The gap of Eu(CdSb)₂ (0.52 eV) is narrower than that of ZnEuGeS₄ (2.26 eV).